Experiment gives NiBr2 (R-3m) a unit cell of a = 3.7 Å, c = 18.28 Å.
Experiment gives Sr2Mg(BO3)2 (C2/m, 113 K) a unit cell of a = 9.046 Å, b = 5.158 Å, c = 6.103 Å.
Experiments find that ZnSc2S4 (Fd-3m, powder) has a unit cell of a = 10.491 Å.
Experiments find that Ca10Ge3Pt7 (P63/mcm, 293 K) has a unit cell of a = 8.806 Å, c = 13.89 Å, 23.32 Å³ per atom.
Experiment gives H12WC5N2Cl5O (P21/c, 100 K) a unit cell of 12.62 Å³ per atom.
Experiments find that Ca3Mn2O7 (Cmcm) has a unit cell of a = 19.37 Å, b = 5.27 Å, c = 5.27 Å, 11.21 Å³ per atom.
Experiment gives LiPt2 (Fd-3m) a unit cell of a = 7.6 Å, 18.29 Å³ per atom.
Experiments find that Ba8Ga16Sn30 (I-43m, type-VIII clathrate) has a unit cell of a = 11.586 Å.
Experiment gives MnB4 (P21/c, powder, monoclinic, P2_1/c setting) a unit cell of a = 5.896 Å, b = 5.367 Å, c = 5.503 Å.
Experiments find that La3Se4 (I-43d) has a unit cell of a = 9.048 Å, 26.45 Å³ per atom.
Experiment gives ZnGa2O4 (Fd-3m, powder) a unit cell of a = 8.333 Å.
Experiment gives Fe2Cu2Ge4O13 (P21/m, 290 K) a unit cell of 11.85 Å³ per atom.
Experiments find that La2Hf0.8Zr1.2O7 (Fd-3m, 99.3% dense) has a unit cell of a = 10.79 Å.
Experiments find that CaC2 (C2/c, 83 K) has a unit cell of a = 6.6 Å, b = 4.19 Å, c = 7.31 Å.
Experiments find that Ga2O3 (C2/m, beta (monoclinic)) has a unit cell of a = 12.214 Å, b = 3.037 Å, c = 5.798 Å.
Experiment gives NaFe1.6V0.4(PO4)(SO4)2 (R-3c, powder, NASICON-type trigonal, hexagonal setting, 300 K) a unit cell of a = 8.354 Å, c = 21.702 Å.
Experiment gives LaAg0.36Au0.64Sb2 (P4/nmm) a unit cell of a = 4.42 Å, c = 10.572 Å.
Experiment gives Ba2MnTeO6 (Fm-3m, powder, 100 K) a unit cell of a = 8.211 Å.
Experiments find that Pr(BO2)3 (C2/c) has a unit cell of a = 9.85 Å, b = 8.096 Å, c = 6.41 Å.
Experiments find that Mg3Al2Si3O12 (Ia-3d) has a unit cell of a = 11.454 Å, 9.39 Å³ per atom.
Experiments find that BaAgP3O9 (P212121) has a unit cell of a = 5.911 Å, b = 11.068 Å, c = 12.313 Å, 14.38 Å³ per atom.
Experiment gives Mo0.98Fe0.02 (Im-3m) a unit cell of a = 3.144 Å.
Experiment gives Na2Ti2As2O (I4/mmm) a unit cell of a = 4.07 Å, c = 15.288 Å.
Experiments find that TaSeS (P63/mmc, 4-layer polytype) has a unit cell of a = 3.393 Å, c = 24.608 Å.
Experiment gives Cu2P2O7 (C2/m) a unit cell of 10.91 Å³ per atom.
Experiment gives AgC3O3N3H2 (P21/c, 123 K) a unit cell of 10.84 Å³ per atom.
Experiments find that CsN3 (I4/mcm, powder, 295 K) has a unit cell of a = 6.545 Å, c = 8.103 Å.
Experiment gives Cu2Zn0.8Fe0.2SnS4 (I-42m) a unit cell of a = 5.428 Å, c = 10.864 Å.
Experiment gives C2H3 (R-3m, 238 K) a unit cell of a = 8.562 Å, c = 16.833 Å, 8.91 Å³ per atom.
Experiment gives YNiC2 (Amm2, powder, orthorhombic CeNiC2-type, Amm2 setting) a unit cell of a = 3.573 Å, b = 4.508 Å, c = 6.035 Å.
Experiments find that C10H26I6N2Pb (P21/c, 173 K) has a unit cell of 13.87 Å³ per atom.
Experiments find that Cs2Li3I5 (C2/m) has a unit cell of a = 16.668 Å, b = 4.721 Å, c = 10.987 Å.